Table 3. Gap of some solids
Material	$E_g$ (eV)
DyVO4	3.72
HfV2Ga4	0
RbV3Sb5	0
Ti0.875V0.125O2	2.59
V3Ga	0
VRu	0